CuTlTe2's band gap is 0.9 eV. Tl2TeBr6 and TlPb2Br0.5I4.5 have band gaps of 2.06 and 2.39 eV, respectively. The valence and conduction bands of TlSbSe2 are separated by approximately 0.82 eV.